LiBiO3 has a 1.63 eV band gap. DyBi is metallic, so its band gap is 0 eV. Bi2Mo3O12 has a 2.88 eV band gap. For Bi2BrIO2, $E_g$ = 1.86 eV.